| Crystal | Band-gap energy (eV) |
|---|---|
| Cd(LuS2)2 | 2.5 |
| Zn3GaInS6 | 3.26 |
| In4S5 | 0.9 |
| K2Zn3S4 | 3.7 |
| Cu3AsS4 | 1.24 |
| Pb19As26S58 | 1.59 |
| CeYbS3 | 1.3 |
| GdScS3 | 2.1 |
| Sm2Ti2S2O5 | 2.0 |
| Ag2PbGeS4 | 1.68 |